Measured properties

Ni(AsO3)2 (P-31m) was studied experimentally, and its Néel temperature equals 30 K.

As measured, Be13Tb (Fm-3c, by neutron diffraction) is found to have a Néel temperature of 16.5 K.

As measured, ErTiGe (P4/nmm, of the Er moments, by magnetic susceptibility, for Er) is found to have a Néel temperature of 41 K.

Ce2RhIn8 (P4/mmm, by electrical resistivity, on a single crystal) was studied experimentally, and its Néel temperature equals 2.8 K.

Ba2CoWO6 (Fm-3m, from the magnetic susceptibility, on a single crystal) was studied experimentally, and its Néel temperature equals 14 K.

MnPd (P4/mmm) was studied experimentally, and its Néel temperature equals 780 K.

As measured, MnBiS2Cl (Pnma, the upper of two magnetic transitions, by heat capacity) is found to have a Néel temperature of 32 K.

As measured, FeCuO2 (R-3m, of the Fe moments, to an incommensurate order that lasts down to 11.1 K, by magnetisation and neutron diffraction, on a single crystal, for Fe) is found to have a Néel temperature of 14.2 K.